Band gap
- zinc hydroxide fluoride (Zn(OH)F): 3.6 eV
- Na6ZnS4: 3.47 eV
- zinc molybdenum oxide: 3.22 eV
- EuZn2Sb2: 0.45 eV
- LaZnPO: 1.5 eV
- Cu2.09Zn1.06Ge0.95Se4: 1.31 eV